| Crystal | Band-gap energy (eV) |
|---|---|
| Ho3GaS6 | 3.03 |
| Ho2O3 | 5.3 |